Tl4GeSe4 is a semiconductor with a gap of 1.6 eV. SnS0.4Se1.6's gap is 1.41 eV.